Eg(Pb0.94Ge0.06Se) = 0.28 eV.

The valence and conduction bands of Cu2EuGeSe4 are separated by about 1.74 eV.

HgCr2Se4 has a 0.84 eV band gap.

The valence and conduction bands of Na6ZnSe4 are separated by 3.0 eV.

CsHgGdSe3 (Eg = 2.54 eV) is a semiconductor.

What is the band gap of Na4MgGe2Se6? It is approximately 2.53 eV.